| Crystal | Eg (eV) |
|---|---|
| Bi₂Sn₂O₇ | 2.75 |
| La₂CrO₆ | 2.39 |
| Pb₃O₄ | 2.14 |
| LiMgP0.83V0.17O4 | 3.9 |
| CuTa₂O₆ | 2.4 |
| GaTaO₄ | 4.61 |